Eg(C14H8S2) = 3.25 eV. How wide is the band gap in SiC (α)? It's 3.0 eV.